Values from experiment

Researchers measured Ba3Ta6Si4O23 (P-62m) and found that its unit cell is a = 8.997 Å, c = 7.745 Å, 15.08 Å³ per atom. Researchers measured (Li0.795Fe0.205)OH(Fe0.915Li0.085)Se (P4/nmm, tetragonal, alternating anti-PbO-type layers, 293 K) and found that its unit cell is a = 3.804 Å, c = 9.221 Å. Researchers measured DyNiH3SO7 (Pnma, 293 K) and found that its unit cell is a = 6.967 Å, b = 7.201 Å, c = 10.25 Å, 9.89 Å³ per atom. When NiH6C4O6 (P21/c, 298 K) is measured, the unit cell is 9.56 Å³ per atom. Researchers measured VO2 (P21/c) and found that its unit cell is 9.79 Å³ per atom. When BaSnHgS4 (Pnn2) is measured, the unit cell is a = 10.804 Å, b = 10.84 Å, c = 6.613 Å, 27.66 Å³ per atom. When Ba3Er4O9 (R3) is measured, the unit cell is a = 6.086 Å, c = 25.077 Å, 16.76 Å³ per atom. Researchers measured ZnAs (Pbca, 300 K) and found that its unit cell is a = 5.673 Å, b = 7.275 Å, c = 7.557 Å, 19.49 Å³ per atom.